magnesium dititanate
Forbidden gap: 3.6 eV

strontium magnesium tungstate
Forbidden gap: 3.6 eV

Na4MgSi2Se6
Forbidden gap: 2.85 eV

magnesium difluoride (MgF2)
Forbidden gap: 12.2 eV